Energy gap
- Ge3Bi2Te6: 0.24 eV
- Ge(BiTe2)2: 0.2 eV
- BaBiClO2: 3.71 eV
- strontium bismuth tantalum oxide (SrBi2Ta2O9): 4.0 eV
- silver bismuthate: 0.87 eV
- CuBiS2: 1.65 eV
- Ba2As1.25Bi0.75Se5: 1.37 eV
- bismuth tellurium chloride: 0.7 eV
- Ti4MnBi2: 0 eV
- silver bismuth selenide: 0.6 eV